[experimental] Mo0.5W0.5Se2 (P-6m2, film, 1 layer, micro-photoluminescence, 12 K): optical gap = 1.63 eV
[experimental] GaCuO2 (Pna21, at an unstated temperature, by diffuse reflectance, on a powder): optical gap = 1.47 eV
[experimental] Cd0.9Ni0.1O (Fm-3m, film, optical transmittance): optical gap = 2.59 eV
[experimental] BaCuSeF (P4/nmm, at about 300 K): optical gap = 3.0 eV
[experimental] RbPb2Cl2Br3 (I4/mcm, tetragonal layered, RbPb2Br5 type, optical absorption spectroscopy): optical gap = 3.62 eV
[experimental] RbLuS2 (R-3m, at room temperature, from photoluminescence excitation spectra, on an Eu-doped single crystal): optical gap = 4.0 eV
[experimental] PdS (P42/m, at an unstated temperature): optical gap = 1.6 eV
[experimental] C10H4N4S4 (P21/c, powder, diffuse reflectance): optical gap = 2.61 eV
[experimental] CsCdBr3 (P63/mmc, experimental value quoted from earlier work): optical gap = 4.1 eV
[experimental] SnO2 (P42/mnm, nanostructure, UV-Vis absorption): optical gap = 3.67 eV
[experimental] NdInO3 (Pnma, powder, diffuse reflectance): optical gap = 4.13 eV
[experimental] Cs3Bi2Br9 (P-3m1, at the exciton peak, at room temperature, by spectroscopic ellipsometry, on a single crystal): optical gap = 2.84 eV